What is the band gap of ErB4Rh4? It has none, as it is a metal.

For Er3GaS6, E_g = 3.08 eV.